Cs₂PbI₂Cl₂ possesses an energy gap of 3.04 eV. The conduction band of Ba0.999Eu0.001ClI lies about 6.26 eV above its valence band. Tl₆SeI₄ is characterized by an energy gap of around 1.86 eV. LiIO₃ (Eg = 4.37 eV) is a wide-gap material. CsMgI₃ is a wide-gap material. Its energy gap is around 4.8 eV. For Cs₂NaScI₆, the energy gap is about 3.1 eV. Eg(TeI (α)) = 1.32 eV. Ag0.65Bi0.45I2 is a semiconductor whose energy gap is 1.5 eV. Another example is Cs₂TiI₂Br₄, with an energy gap of 1.38 eV. The valence and conduction bands of KI are separated by 6.2 eV.